[experimental] CaSc2O4 (Pnma, from the absorption and Stokes shift): Ce3+ emission energy = 2.44 eV
[experimental] LaSiBO5 (P31, from the absorption and Stokes shift): Ce3+ emission energy = 3.88 eV